What is the band gap of V₃Ge₂? It has none, as it is a metal.

Take the band gap of Ca₃V₂O₈ to be 3.55 eV.

V₂O₅ is characterized by a band gap of around 2.24 eV.

The valence and conduction bands of LaVO₃ are separated by approximately 1.1 eV.

DyVO₄ is a wide-gap material. Its band gap is 3.72 eV.

It takes approximately 3.1 eV to lift an electron across the band gap of NaVO₃.

RbCu₂VS₄ possesses a band gap of about 1.45 eV.

What is the band gap of Bi0.6Dy0.4VO4? It is around 2.62 eV.

It takes 0.6 eV to lift an electron across the band gap of V₂O₃.

MnV₂O₆ has a band gap of 1.31 eV.